Task: give the experimental result for ZnO (P63mc).
Answer: pressure slope of the gap 24.7 meV/GPa

Task: give the experimental result for PbWO4 (I41/a, at room temperature, by optical absorption, on a single crystal).
Answer: pressure slope of the gap -62 meV/GPa